Silver gallium ditelluride (AgGaTe₂) is a semiconductor whose band gap is around 1.32 eV.

What is the band gap of GaSe0.32Te0.68? It is 1.77 eV.

PbFe₂Te₄ is a semiconductor whose band gap is 0.55 eV.

The band gap in cesium bismuth telluride amounts to 0.1 eV.

E_g(Pr₂TeO₂) = 2.6 eV.

What is the band gap of BaTeH₂(OF₂)₂? It is about 5.9 eV.

Ag₈GeTe₆ is known to have a band gap of around 0.43 eV.

The band gap of Ag₂GeTe₃ is 0.25 eV.

CsZnGdTe₃ is a semiconductor. Its band gap is 2.12 eV.

The conduction band of beryllium telluride lies around 2.8 eV above its valence band.